Band-gap energy
- CrBe12: 0 eV
- NbBe2: 0 eV
- OsBe2: 0 eV
- BeTe: 2.8 eV
- Cd0.9Be0.1Te: 1.72 eV
- Be0.6Zn0.4O: 5.01 eV